Experimental results

compound	electronic permittivity (experimental)
Ga2O3 (C2/m, beta (monoclinic), along b)	3.626
Fe0.5Cu0.5Cr2S4 (Fd-3m)	15.5
NaCl (Fm-3m)	2.33
Al2O3 (R-3c, along c, at room temperature, by spectroscopic ellipsometry, on a single crystal)	3.04
HgS (P3221, in the basal plane)	6.9
Hf0.85Y0.15O1.925 (Fm-3m, 300 K)	4.2
Bi2O2Se (I4/mmm, in the basal plane)	13.3
MoO3 (Pnma, alpha (orthorhombic layered), along b)	6.07